| Material | Band gap (eV) |
|---|---|
| Cd4HgTe5 | 1.05 |
| CdYb2S4 | 2.5 |